The accepted value for the energy gap of Lu0.5Er0.5VO4 is 3.68 eV.

For ErPdSb, $E_g$ = 0.28 eV.

TlErP2Se6 is known to have an energy gap of 2.13 eV.

CsZnErTe3 is a semiconductor whose energy gap is 2.12 eV.

$E_g$(ErCrO3) = 3.28 eV.

ErMn6Sn6 has no energy gap: it is a metal.

Dy is a metal, with no energy gap.

$E_g$(DyCrO3) = 3.28 eV.

Another example is CsDyZnS3, with an energy gap of about 3.84 eV.

The energy gap of DyNbO4 is 4.93 eV.